Measured properties

Researchers measured H16PbC4I4N2O2 (P21/c, 293 K) and found that its unit cell is 14.02 Å³ per atom.

When H9C4N (Pbca, 165 K) is measured, the unit cell is a = 5.313 Å, b = 10.692 Å, c = 16.268 Å, 8.25 Å³ per atom.

Researchers measured PtGa (P213, chiral cubic, FeSi-type, 300 K) and found that its unit cell is a = 4.911 Å.

Researchers measured CsHgCl3 (P21/c) and found that its unit cell is 31.11 Å³ per atom.

Researchers measured Y2Cl3 (C2/m, powder) and found that its unit cell is a = 15.144 Å, b = 3.825 Å, c = 10.077 Å.

Researchers measured IrSi3As3 (Cm, powder, 295 K) and found that its unit cell is a = 6.848 Å, b = 7.476 Å, c = 5.692 Å.

When NiS1.48Se0.52 (Pa-3, 12 K) is measured, the unit cell is a = 5.734 Å.

Researchers measured GdNiCu4 (P6/mmm) and found that its unit cell is a = 5.003 Å, c = 4.055 Å.

Researchers measured GeBi2Te4 (R-3m) and found that its unit cell is a = 4.28 Å, c = 39.2 Å, 29.61 Å³ per atom.

When SmNiSn (Pnma, polycrystal) is measured, the unit cell is c = 7.68 Å.

Researchers measured CsMnP (P4/nmm, powder, 5 K) and found that its unit cell is a = 4.28 Å.

Researchers measured NaBr (Fm-3m, 298 K) and found that its unit cell is a = 5.97 Å.